Table 7. Gap of some solids
Material	Eg (eV)
Li0.95Zn0.05Ge1.95Ga0.05N3	3.81
Ga2Se0.6Te2.4	1.2
CuGaSe₂	1.68
AgGaGeS₄	2.8
CuIn0.88Ga0.12Se2	1.02
BaGa₂SnSe₆	1.95